Laboratory data

composition & method & band gap [eV] \\
\hline
Sr2CdGe2S6O (P-421m, optical) & experiment & 3.62 \\
Al0.08Ga0.92N (F-43m, film, photoluminescence, 13 K) & experiment & 3.43 \\